## LiPd (P-6m2)
Experimental results
unit cell: a = 2.767 Å, c = 4.149 Å, 13.76 Å³ per atom

## YbCuBi (P63mc, 193 K)
Experimental results
unit cell: a = 4.582 Å, c = 7.811 Å

## CsZrUTe5 (Pmma, 153 K)
Experimental results
unit cell: a = 6.31 Å, b = 8.23 Å, c = 10.54 Å, 34.21 Å³ per atom

## Pr2Zn5Sn (Cmcm, 200 K)
Experimental results
unit cell: a = 4.476 Å, b = 16.564 Å, c = 9.075 Å, 21.02 Å³ per atom

## CuSe2O5 (C2/c)
Experimental results
unit cell: a = 12.387 Å, b = 4.87 Å, c = 7.992 Å

## C7H4Cl4FGaO (P21/m, 123 K)
Experimental results
unit cell: 16.12 Å³ per atom

## CrFeCoO4 (Fd-3m)
Experimental results
unit cell: a = 8.362 Å

## K3VO8 (I-42m, powder)
Experimental results
unit cell: a = 6.686 Å, c = 7.708 Å